composition	value (measured) [1e-12 Pa^-1]
BaF2 (Fm-3m): Piezo-optic constant q44 at 632.8 nm: the change in inverse optical permittivity (1/n^2) along a [111] uniaxial stress minus that across it, per unit stress, tension positive. Positive means that tension along [111] lowers the index along the axis relative to the transverse one: n_par - n_perp = -(n^3/2) q44 stress	0.95